compound, source, unit cell
"CuH4C3N2Cl3 (P-1, 293 K)", experimental, "a = 3.878 Å, b = 9.271 Å, c = 10.716 Å"
"CaFe2Si2 (I4/mmm, powder)", experimental, a = 3.939 Å
Cs4K2CuSi2O8 (P42/mnm), experimental, "a = 10.408 Å, c = 6.092 Å, 19.41 Å³ per atom"
Pb1.95Rh3.06Ir0.01Pt0.01S1.97 (R-3m), experimental, a = 5.73 Å
"Ni50Ti15Hf35 (Cmcm, 295 K)", experimental, "a = 3.115 Å, b = 9.603 Å, c = 4.08 Å"
"ZrTe2 (P-3m1, monolayer, 1T monolayer)", experimental, a = 4 Å
Cr3Os (Pm-3n), experimental, "a = 4.677 Å, 12.79 Å³ per atom"
"NiSeO4 (Cmcm, powder)", experimental, "a = 5.406 Å, b = 8.095 Å, c = 6.351 Å"